Laboratory data

Sm2O3 (C2/m, 298.15 K) | experimental | standard entropy 151 J/(mol K)
Cr0.4286Te0.5714 (C2/m, 298.15 K) | experimental | standard entropy 42 J/(mol K)
Be4Si2O7(OH)2 (Cmc21, 298.15 K) | experimental | standard entropy 172 J/(mol K)
V (Im-3m, 298.15 K) | experimental | standard entropy 29 J/(mol K)
CaTiSiO5 (P21/c, 298.15 K) | experimental | standard entropy 129 J/(mol K)
Cr7C3 (Pnma, 298 K) | experimental | standard entropy 201 J/(mol K)
CuSO4 (Pnma, 298.15 K) | experimental | standard entropy 109 J/(mol K)
C5H11NO2S (P21, powder, 298.15 K) | experimental | standard entropy 232 J/(mol K)